Cu0.7Zn0.3 is a metal, with no bandgap.

Cd0.9716Zn0.0284Te has a bandgap of about 1.53 eV.

Consider Li0.95Zn0.05Ge1.95Ga0.05N3, which has a bandgap of 3.81 eV.

For Sr2Ni0.8Zn0.2TeO6, Eg = 3.76 eV.

Zn₂NCl has a 3.21 eV bandgap.

RbZn₄As₃ has a 0.58 eV bandgap.

Be0.6Zn0.4O possesses a bandgap of around 5.01 eV.

ZnI₂ is a wide-gap material whose bandgap is 4.75 eV.

Zn0.1Cd0.9Te0.1S0.9 is characterized by a bandgap of 2.16 eV.

Cs₂ZnSn₃Se₈ has a 2.12 eV bandgap.